Going from Cu2ZnSnS0.92Se3.08 to ZnP2 (P41212), the bandgap rises from 1.19 eV to 2.21 eV.